What is the band gap of CeScO3? It is approximately 2.91 eV.

DyOBr possesses a band gap of 5.41 eV.

The accepted value for the band gap of NaSbO3 is 3.6 eV.

How wide is the band gap in Nb3O7F? It's 3.39 eV.

BaLa2ZnO5 has a 4.7 eV band gap.

BaTi4O9 is characterized by a band gap of 3.7 eV.

The band gap is 3.35 eV in LaHfO2N, against 0.34 eV in Li2IrO3.

Take the band gap of LiNb0.25Ta0.75O3 to be around 4.18 eV.

K0.5Bi0.5TiO3 has a band gap of 3.01 eV.